Table 4. Band gap of some solids
Material	$E_g$ (eV)
K2Ce(PO4)2	2.46
AgSbO3 (ilmenite)	2.4
Gd2FeSbO7	2.15
Gd4O4Se3	1.46
Dy4O4Se3	1.32
LaSbSe2O	1.0